The gap is 6.97 eV for Ba2Mg(BO2)6, 3.06 eV for praseodymium vanadate, 5.79 eV for RbZn2BBr2O3 and 2.0 eV for Te2V2O9.